As
Forbidden gap: 0.3 eV

Ca6As1.01Sb0.99N2
Forbidden gap: 1.5 eV

SrNi2As2
Forbidden gap: 0 eV

U3Au3Sn4
Forbidden gap: 0 eV

CaAu5
Forbidden gap: 0 eV

EuAuAs
Forbidden gap: 0 eV